| Material | Band gap (eV) |
|---|---|
| Hg₂Nb₂O₇ | 1.8 |
| Bi₂Pd(SeO₃)₄ | 2.06 |
| holmium orthovanadate (HoVO₄) | 3.79 |
| SrLa₂Ti₃O₁₀ | 3.14 |